ScCuCa0.05O2
Bandgap: 3.93 eV

Cu0.55Ag0.4InTe2
Bandgap: 0.89 eV

copper(I) ferrite
Bandgap: 1.5 eV

YCu2
Bandgap: 0 eV

CuAl0.75Ga0.25O2
Bandgap: 3.17 eV

Sr0.95Ti0.95Cu0.05O3
Bandgap: 3.27 eV